The bandgap is 3.22 eV for BaTiO3, 1.19 eV for Zr0.2Ti0.8S3, 1.02 eV for Cs2TiI6 and 2.2 eV for La5Ti2AgS5O7.